ScNiSb
Bandgap: 0.38 eV

scandium phosphide (ScP)
Bandgap: 1.1 eV

GdScS3
Bandgap: 2.1 eV

ScPdSi
Bandgap: 0 eV